NdZnAsO
Energy gap: 1.9 eV

Zn0.92Cd0.08Se
Energy gap: 2.61 eV